Table 5. Bandgap of some solids
Material	$E_g$ (eV)
Cu2ZnSnS0.92Se3.08	1.19
SrCdSiS4	3.61